Table 1. Forbidden gap of some solids
Material	E_g (eV)
NbPS	0
LaPO4	8.7
CdSiP2	2.2
CuPS3	2.2